{"formula": "Sr2CuO2I2 (I4/mmm, powder)", "source": "experimental", "unit cell": "a = 4.03 Å"}
{"formula": "YbV4O8 (P21/c, 65 K)", "source": "experimental", "unit cell": "10.64 Å³ per atom"}
{"formula": "U(FeB3)2 (Immm)", "source": "experimental", "unit cell": "a = 3.137 Å, b = 6.181 Å, c = 8.225 Å"}
{"formula": "CdH7C3NO6 (Pna21, 100 K)", "source": "experimental", "unit cell": "a = 6.995 Å, b = 9.503 Å, c = 10.846 Å, 10.01 Å³ per atom"}